Laboratory data

## Ta2FeO6 (P42/mnm): Néel temperature of FeTa2O6, below which the Fe spins order antiferromagnetically (quasi-two-dimensional: antiparallel collinear <110> spins within each Fe plane)
Experimental results
value: 7.95 K

## Fe3Sn (P63/mmc): Curie temperature, below which the Fe spins order ferromagnetically (parallel, easy ab plane); taken at the steepest change of magnetisation with temperature in 1 T along a
Experimental results
value: 705 K

## Cr (Im-3m): Néel temperature (spin-density-wave antiferromagnetic order) of bulk Cr with 1.3 at.% Co; pure Cr orders at 311 K
Experimental results
value: 281 K

## MoTe2 (P21/m): Temperature of the structural transition from monoclinic 1T' to polar orthorhombic Td stacking in MoTe2-xSex with x = 0.04 (2% of Te replaced by Se); mean of the resistivity kinks on cooling (272 K) and heating (305 K), against 252 K undoped
Experimental results
value: 289 K

## Ag2Se (P212121, polycrystal): Upper end of the narrow range (407 to 410 K) within which the orthorhombic-to-cubic (superionic) transition temperature stays as Te replaces Se in orthorhombic Ag2Se1-xTex (x from 0 up to about 0.7). It is the temperature itself, not a shift; the text gives no value for each x
Experimental results
value: 410 K

## MnSe (Fm-3m, powder): Néel temperature (antiferromagnetic order, fcc type II) of rock-salt MnSe with 40% of the Se replaced by Te, down from 132 K at 10% Te
Experimental results
value: 118 K

## LaGaO3 (R-3c, powder): Temperature of the first-order structural transition from the orthorhombic (Pbnm, below) to the rhombohedral (R-3c, above) phase of LaGaO3 with 0.5% of the Ga replaced by Mn (x = 0.005); slightly higher than the 420.1 K found with 0.001% Mn
Experimental results
value: 420.55 K

## Zn(CrS2)2 (Fd-3m, powder): Curie-Weiss temperature of ZnCr2S4 from the susceptibility above 100 K (positive means net ferromagnetic exchange); its small size shows that ferromagnetic and antiferromagnetic Cr-Cr exchange nearly cancel
Experimental results
value: 8 K